UIr3B2 has no band gap: it is a metal. ScB2 is a metallic conductor, and has no band gap. For Pd5B2, the band gap is zero. The band gap of AlBMo is 0 eV, as it is metallic. YB2Ru3 is a metal, with no band gap. YB2 is metallic, so its band gap is 0 eV. The band gap of B6P is about 3.3 eV. CeRu3B2 is metallic, so its band gap is 0 eV. KB3P2S10 has a band gap of about 3.49 eV. For Ba5(BO3)3F, E_g = 5.3 eV.